The accepted value for the band gap of Co(IO₃)₂ is 3.7 eV.

LiNiPO₄ is an insulator with a band gap of approximately 5.1 eV.